Band gap
- Gd₂CCl₂: 0.39 eV
- gadolinium aluminum borate (GdAl₃(BO₃)₄): 7.08 eV